With a band gap of about 1.9 eV, Si4P4Ru is a semiconductor.

What is the band gap of Fe2P? It has none, as it is a metal.

What is the band gap of MgSiP2? It is about 2.03 eV.

Rb2AgPS4 (E_g = 2.6 eV) is a semiconductor.

Li4P2S6 exhibits a band gap of 3.74 eV.

For RuPAs, the band gap is about 0.8 eV.